formula & method & unit cell \\
\hline
PbFI (P4/nmm) & experiment & a = 4.24 Å, c = 8.8 Å \\
C4H5O2N3 (Pnma, 293 K) & experiment & a = 10.51 Å, b = 6.36 Å, c = 8.59 Å, 10.2 Å³ per atom \\
Na2AuSb (Cmcm) & experiment & b = 7.56 Å \\
LiCoO2 (R-3m, powder, layered rhombohedral (alpha-NaFeO2 type), hexagonal setting) & experiment & a = 2.81 Å, c = 14.04 Å \\
C5H4O2 (P-1, 298 K) & experiment & 9.2 Å³ per atom \\
Ba0.999Eu0.001ClI (Pnma) & experiment & a = 8.48 Å, b = 4.95 Å, c = 9.61 Å \\
H3CN2O (C2/c, 295 K) & experiment & 7.5 Å³ per atom \\
Dy2Ni2Ga (Immm, polycrystal) & experiment & a = 4.17 Å \\
HCN (P21/c, 290 K) & experiment & 10.9 Å³ per atom \\
NbIr3 (Pm-3m) & experiment & a = 3.89 Å, 14.8 Å³ per atom \\
Li2SiO3 (Cmc21) & experiment & a = 9.36 Å, b = 5.39 Å, c = 4.67 Å, 9.8 Å³ per atom \\
Ti0.8Hf0.2H2 (Fm-3m) & experiment & a = 4.5 Å \\
C7H7BrN2O (P21, 150 K) & experiment & 10.9 Å³ per atom \\
Li2Ca2Si2O7 (P6122, 295 K) & experiment & a = 5.1 Å, c = 41.26 Å, 11.9 Å³ per atom \\
H2C2IF3 (I41/a, 185 K) & experiment & a = 20.42 Å, c = 4.79 Å, 15.6 Å³ per atom \\
CdTe (F-43m) & experiment & a = 6.48 Å \\
C18H19Cl2FeN6O3S2 (Cc, 100 K) & experiment & a = 8.92 Å, b = 22.25 Å, c = 11.25 Å \\
RbMnF3 (Pm-3m) & experiment & a = 4.24 Å \\
SrZnSO (P63mc) & experiment & c = 11.62 Å \\
Cd0.97Au0.03 (P63/mmc) & experiment & a = 2.98 Å, c = 5.54 Å \\
Bi3B5O12 (Pnma) & experiment & a = 6.53 Å, b = 7.73 Å, c = 18.57 Å, 11.7 Å³ per atom \\
CaAl2Se4 (Cccm) & experiment & c = 10.53 Å \\
C5H2Cl3N (C2/c, 100 K) & experiment & 14.7 Å³ per atom \\
CuAl0.7Cr0.3O2 (R-3m, 295 K) & experiment & a = 2.9 Å, c = 16.98 Å \\
In1.85Zn0.15Ge2O6.925 (C2/m) & experiment & a = 6.66 Å, b = 8.79 Å, c = 4.93 Å \\
K2TiH2O3F4 (P21/c) & experiment & 13.2 Å³ per atom \\
BaFe2(PO4)2 (R-3) & experiment & a = 4.87 Å \\
Ag3Te2Au (I4132) & experiment & a = 10.38 Å, 23.3 Å³ per atom \\
TaNO (P21/c, powder) & experiment & a = 4.97 Å, b = 5.04 Å, c = 5.18 Å \\
Sn3PO4F3 (R3) & experiment & a = 11.87 Å, c = 4.69 Å, 17.3 Å³ per atom \\
InPO4 (Cmcm) & experiment & a = 5.31 Å, c = 6.77 Å \\
NaBi(WO4)2 (I41/a, 298 K) & experiment & c = 11.51 Å \\